Forbidden gap
- Si2Al4O4N4: 5.0 eV
- AgGaO2 (β): 2.18 eV
- Sc2O3: 6.0 eV
- NaOsO3: 0.1 eV
- ZnTa2O6: 4.36 eV
- K2Fe4O7: 1.44 eV
- ZnO: 3.35 eV
- Gd2SO2: 4.6 eV
- Cu3LiSn2O6: 2.2 eV
- Ga2O3 (β): 4.85 eV